GdScS3 is characterized by a bandgap of 2.1 eV. SrEr2S4 is known to have a bandgap of approximately 3.54 eV. Consider Pb3.0SBr2.6I1.5, which has a bandgap of 2.33 eV. Tl2SiS3's bandgap is 2.6 eV.